Some typical values of the band-gap energy are 3.7 eV for boron sulfide (B₂S₃), 0.2 eV for YCrB₄, 0 eV for yttrium palladium borocarbide, 3.47 eV for B₁₂As₂, 0 eV for La(CoB)₂, 0 eV for Fe₅SiB₂, 0 eV for LuRh₄B₄, 3.02 eV for Bi₄B₂O₉, 0 eV for molybdenum diboride and 0 eV for Re₃B.